Table 9. Bandgap of some solids
Material	Eg (eV)
YbC6	0
ytterbium monoselenide	1.35
YbFe2Al10	0
YbV2BiO8	2.6